How wide is the band gap in Na4SnSe4? It's 2.17 eV.

NaAlSi is a metal ($E_g$ = 0 eV).